Some typical values of the bandgap are 0 eV for YRh3B, 0 eV for Mo5SiB2, 0 eV for MgB2 and 0 eV for Cr5B3.